With a bandgap of 1.35 eV, Hf2Se3S is a semiconductor.

HfNi2Sn is a metal, with no bandgap.

It takes approximately 1.88 eV to lift an electron across the bandgap of BaHf0.176Zr0.824S3.

Eg(HfS0.4Se1.6) = 1.35 eV.